| Crystal | $E_g$ (eV) |
|---|---|
| Rb2InP2S7 | 3.23 |
| yttrium orthophosphate (YPO4) | 8.1 |
| cadmium germanium phosphide | 1.8 |
| As0.41P0.59 | 0.19 |
| molybdenum diphosphide | 0 |
| Rb2MnP2Se6 | 2.41 |
| aluminum monophosphide | 2.45 |
| Zn3(PS4)2 | 3.3 |
| cadmium tetraphosphide (CdP4) | 1.0 |
| MnP4 (C2/c) | 0.28 |